With a band gap of 3.17 eV, strontium nickel tungstate (Sr2NiWO6) is a wide-gap material. CsLi0.2W1.8O6 possesses a band gap of 3.5 eV. For OsW2, the band gap is zero. The valence and conduction bands of Zn0.4Mg0.6WO4 are separated by around 4.76 eV. Cu2WO4 possesses a band gap of about 1.97 eV. The band gap is 2.97 eV in nickel tungstate, against 2.96 eV in Li2Co(WO4)2. W3P is a metal, with no band gap. It takes around 3.5 eV to lift an electron across the band gap of CsNbWO6. IrW3 is a metallic conductor, and has no band gap.